Forbidden gap
- YCo₉Si₄: 0 eV
- Y₂Co₁₇: 0 eV